| compound | bulk modulus [GPa], measured |
|---|---|
| AlAs (F-43m) | 74 |